For GeTa3, the band gap is zero. With a band gap of 2.81 eV, Bi2InTaO7 is a semiconductor. The band gap of Y2Ta2O5N2 is 2.2 eV. Ta2Al has a band gap of 0 eV. It is a metal. PbS3Ta is a metallic conductor, and has no band gap. Li2SrMn2N2 is a metallic conductor, and has no band gap. It takes approximately 1.6 eV to lift an electron across the band gap of Sr(ZnN)2. The conduction band of Sr2ZnO2Cl2 lies 3.66 eV above its valence band. SrPd2As2 has no band gap: it is a metal. For Sr2ScO3F, Eg = 5.38 eV.